Measured properties

According to lab measurements, Ni3TeO6 (R3, powder, 298 K) has a formation enthalpy of -1260 kJ/mol.
In the laboratory, TiFe2 (P63/mmc, at 298 K, by solution calorimetry) shows a formation enthalpy of -82 kJ/mol.
According to lab measurements, SiC (P63mc, at 298 K, by electromotive force measurements) has a formation enthalpy of -74 kJ/mol.
In the laboratory, TiAl2.4Zn0.6 (Pm-3m, 300 K) shows a formation enthalpy of -144 kJ/mol.
In the laboratory, IrSi (Pnma, powder) shows a formation enthalpy of -129 kJ/mol.
In the laboratory, CsNO3 (P31, 298.15 K) shows a formation enthalpy of -506 kJ/mol.
According to lab measurements, Ca2Nb2O7 (P21, 298.15 K) has a formation enthalpy of -3350 kJ/mol.
According to lab measurements, FeMoO4 (C2/m, 298 K) has a formation enthalpy of -1060 kJ/mol.
In the laboratory, RbSb (P212121, 298.15 K) shows a formation enthalpy of -100 kJ/mol.
According to lab measurements, BaBr2 (Pnma, 298.15 K) has a formation enthalpy of -758 kJ/mol.
In the laboratory, PrBr3 (P63/m, powder, 298.15 K) shows a formation enthalpy of -892 kJ/mol.
According to lab measurements, Zr2Cu (I4/mmm) has a formation enthalpy of -33 kJ/mol.
In the laboratory, CH2N4 (P1) shows a formation enthalpy of 236 kJ/mol.
According to lab measurements, MgC2 (P42/mnm) has a formation enthalpy of 88 kJ/mol.
In the laboratory, Na2SeO4 (Fddd, powder) shows a formation enthalpy of -1070 kJ/mol.
According to lab measurements, ZrB2 (P6/mmm, 298 K) has a formation enthalpy of -293 kJ/mol.